Fe₂Mo₃O₈ ($E_g$ = 1.0 eV) is a semiconductor.

Take the band gap of La₅Ti₂AgS₅O₇ to be around 2.2 eV.

AgNb0.35Ta0.65O3 has a wider band gap (3.0 eV) than YVSe₂O₈ (2.7 eV).

The band gap in YMn₂O₅ amounts to 1.21 eV.

With a band gap of around 1.9 eV, CuRhO₂ is a semiconductor.

Lanthanum chromite has a 3.21 eV band gap.

Holmia (Ho₂O₃) is an insulator. Its band gap is about 5.3 eV.

Ag₂Ta₄O₁₁ ($E_g$ = 3.9 eV) is a wide-gap material.

What is the band gap of cadmium orthogermanate (Cd₂GeO₄)? It is 3.15 eV.